| Crystal | E_g (eV) |
|---|---|
| strontium bismuth niobium oxide (SrBi₂Nb₂O₉) | 3.43 |
| SbNbO₄ | 3.1 |
| La₃TaO₇ | 4.6 |
| Li0.031Ni0.969O | 3.84 |
| tungstia (WO₃) | 2.7 |
| C₄H₈N₂O₃ | 4.95 |
| strontium gallate (SrGa₂O₄) | 4.7 |
| chromium(III) tantalate | 2.82 |
| YZnAsO | 1.9 |
| Sr₂ZnCu₂(SO)₂ | 2.7 |